Table 6. Band gap of some solids
Material	Eg (eV)
Ba2ZnTeO6	3.52
zinc carbodiimide	4.32
Zn0.95Mg0.05O	3.26
zinc orthogermanate (Zn2GeO4)	4.68